Some typical values of the band gap are 3.9 eV for Ba2WO5, 0 eV for tungsten phosphide (WP), 0 eV for tungsten hemiboride (W2B), 9.3 eV for xenon (Xe), 0 eV for Y2Rh3Sn5 and 1.28 eV for yttrium manganite (YMnO3).